Experimental results

[experimental] CaFe(SiO3)2 (C2/c, powder): refractive index = 1.758
[experimental] CuH4Pb2(ClO2)2 (P4mm, at 589 nm, along c): refractive index = 1.85
[experimental] Sr0.191Ca0.809SiO3 (C2/c, at 589 nm, least principal value): refractive index = 1.608
[experimental] N2H12CuCl4O2 (P42/mnm, powder, at 589 nm, along c): refractive index = 1.64
[experimental] HgS (P3121, at 598.5 nm, in the basal plane): refractive index = 2.905
[experimental] Hg2Br2 (I4/mmm, at 632.8 nm, in the basal plane): refractive index = 2.1273
[experimental] NaAlAsO4F (C2/c, at 589 nm, greatest principal value): refractive index = 1.647
[experimental] AlCl3H12O6 (R-3c, powder, at 589 nm, in the basal plane): refractive index = 1.56